Some typical values of the band gap are 0 eV for LaMg3 and 0.24 eV for Mg3Sb1.2Bi0.8.